Measured properties

[measured] Cu1.00Sb1.02As0.01Se1.81S0.15 (Pnma, 296 K): unit cell = a = 6.304 Å, b = 3.98 Å, c = 14.989 Å
[measured] Sb2Au3F18 (P21/c): unit cell = 14.48 Å³ per atom
[measured] Al13Co4 (Pmn21): unit cell = a = 8.158 Å, b = 12.342 Å, c = 14.452 Å, 14.27 Å³ per atom
[measured] C10H6CrO5 (P-1, 208 K): unit cell = 11.36 Å³ per atom
[measured] LiBr (Fm-3m, 300 K): unit cell = a = 5.501 Å
[measured] Sr3B2O6 (R-3c): unit cell = a = 9.043 Å, c = 12.566 Å, 13.48 Å³ per atom
[measured] Mn2As (P4/nmm): unit cell = a = 3.769 Å, c = 6.278 Å
[measured] CaGePt (Pnma): unit cell = a = 7.169 Å, b = 4.409 Å, c = 7.438 Å, 19.59 Å³ per atom
[measured] Ti7Cl16 (Pnnm): unit cell = a = 9.987 Å, b = 14.421 Å, c = 6.89 Å, 21.57 Å³ per atom
[measured] Li4H5Rh (Cmcm): unit cell = a = 3.88 Å, b = 9.02 Å, c = 8.895 Å, 7.78 Å³ per atom
[measured] ZnCu2SiS4 (Pmn21, 296 K): unit cell = a = 7.437 Å, b = 6.4 Å, c = 6.139 Å, 18.26 Å³ per atom
[measured] PbCN2 (Pnma, powder, 293 K): unit cell = a = 5.555 Å, b = 3.868 Å, c = 11.754 Å
[measured] WO3 (Pm-3m, powder): unit cell = a = 3.772 Å
[measured] EuAg5In (Pnma): unit cell = a = 9.121 Å, b = 5.645 Å, c = 11.437 Å
[measured] SrFeH12C6N8O2 (C2/c, 150 K): unit cell = 11.07 Å³ per atom
[measured] C7H13NO8 (P1, 293 K): unit cell = 8.84 Å³ per atom